How wide is the band gap in B₂S₃? It's around 3.7 eV.

SrB₆ is known to have a band gap of 1.0 eV.

WB has no band gap: it is a metal.

CePt₃B has no band gap: it is a metal.

NbB is a metallic conductor, and has no band gap.

With a band gap of 9.0 eV, B₂O₃ is an insulator.